Measured properties

According to lab measurements, NaNO2 (Imm2, powder) has a highest zone-centre phonon of 1330 cm⁻¹.
In the laboratory, K2SO4 (Pnma, powder) shows a highest zone-centre phonon of 1150 cm⁻¹.
According to lab measurements, SrFe2As2 (I4/mmm, tetragonal ThCr2Si2 type, 300 K) has a highest zone-centre phonon of 264 cm⁻¹.
According to lab measurements, BaZrO3 (Pm-3m, cubic perovskite) has a highest zone-centre phonon of 516 cm⁻¹.
According to lab measurements, ZnCr2O4 (Fd-3m, powder, cubic normal spinel, 300 K) has a highest zone-centre phonon of 684 cm⁻¹.
According to lab measurements, BaAlGeH (P3m1, powder) has a highest zone-centre phonon of 1250 cm⁻¹.
In the laboratory, YVO4 (I41/amd, powder) shows a highest zone-centre phonon of 891 cm⁻¹.
According to lab measurements, SrAlGeH (P3m1, powder) has a highest zone-centre phonon of 1250 cm⁻¹.
According to lab measurements, BaMnO3 (P63/mmc, powder, 300 K) has a highest zone-centre phonon of 663 cm⁻¹.
In the laboratory, SrC2 (I4/mmm) shows a highest zone-centre phonon of 1850 cm⁻¹.
In the laboratory, GaAs0.565P0.435 (F-43m) shows a highest zone-centre phonon of 362 cm⁻¹.
According to lab measurements, Li4Ti5O12 (Fd-3m) has a highest zone-centre phonon of 759 cm⁻¹.
According to lab measurements, GdVO4 (I41/amd) has a highest zone-centre phonon of 884 cm⁻¹.
In the laboratory, Al4Bi2O9 (Pbam, powder) shows a highest zone-centre phonon of 922 cm⁻¹.
In the laboratory, GeTe (R3m, film, rhombohedral alpha) shows a highest zone-centre phonon of 119 cm⁻¹.
In the laboratory, BP (F-43m, zinc blende, 300 K) shows a highest zone-centre phonon of 794 cm⁻¹.
In the laboratory, TmMnO3 (Pnma, polycrystal, 295 K) shows a highest zone-centre phonon of 619 cm⁻¹.
According to lab measurements, DyMnO3 (Pnma) has a highest zone-centre phonon of 614 cm⁻¹.
According to lab measurements, Tl2TeS3 (Pnma) has a highest zone-centre phonon of 342 cm⁻¹.
According to lab measurements, KAuSe2 (P4/mbm) has a highest zone-centre phonon of 231 cm⁻¹.
In the laboratory, SrAlGeH (P3m1, powder) shows a highest zone-centre phonon of 1220 cm⁻¹.
In the laboratory, MgGeO3 (Pbca, powder) shows a highest zone-centre phonon of 903 cm⁻¹.
According to lab measurements, Tl2SiF6 (Fm-3m, powder) has a highest zone-centre phonon of 690 cm⁻¹.
According to lab measurements, CuBr (F-43m, 80 K) has a highest zone-centre phonon of 138 cm⁻¹.